Some typical values of the forbidden gap are 3.2 eV for SrTiO₃ and 1.04 eV for Cs₂TiBr₂I₄.